Bandgap
- BaHgSe2: 1.56 eV
- Tl2Hg3Se4: 1.57 eV